CuGaSe2
Gap: 1.68 eV

Cu3Sn
Gap: 0 eV

Cu3Al2
Gap: 0 eV

Cu2Ga4Te7
Gap: 1.04 eV